For V11Ge8, the forbidden gap is zero.

How wide is the forbidden gap in Cu0.675Ga0.62Ge0.365S2? It's around 2.24 eV.

Ge3Rh5 is a metallic conductor, and has no forbidden gap.

Another example is Sr3GeOSe4, with a forbidden gap of about 3.52 eV.